The valence and conduction bands of Cu2WS4 are separated by around 2.1 eV.

Cu3Al2 is a metallic conductor, and has no band gap.

The band gap in Cu0.75Ag0.2InTe2 amounts to 0.93 eV.

The band gap of Cu3Pd is 0 eV, as it is metallic.

With a band gap of about 2.4 eV, CuTa2O6 is a semiconductor.

Cu6GeWSe8 has a band gap of 1.59 eV.

Cu3ScS3 is characterized by a band gap of 1.86 eV.

The conduction band of SrNdCuS3 lies 1.94 eV above its valence band.

CuTe2 is metallic, so its band gap is 0 eV.

CsCuCe2S6 has a 2.0 eV band gap.